Consider Hg₃AsSe₄I, which has a band gap of about 2.13 eV.

BaZnSnSe₄ and CsInSe₂ have band gaps of 1.88 and 2.81 eV, respectively.

La₂SnSe₅ has a 1.65 eV band gap.